Bandgap
- lithium ruthenate (Li₂RuO₃): 0.11 eV
- Li0.6Ag0.4GaS2: 3.4 eV
- Li₃AlP₂: 2.75 eV
- lutetium nickel borocarbide: 0 eV